Cs2Sn2S6 (Eg = 2.44 eV) is a semiconductor. Na3CuSnSe4 has a 2.07 eV energy gap. Na3Sn2ClF6 has a wider energy gap (3.88 eV) than Cs2HgSn3S8 (2.72 eV).